[experimental] GaP (F-43m, film): Energy cost per area of an intrinsic stacking fault in zinc-blende GaP, i.e. a local switch of two (111) bilayers to wurtzite-type stacking (positive: zinc blende is lower in energy; +/- 2). A planar-fault energy, not a bulk transition enthalpy: value = 43.4 mJ/m^2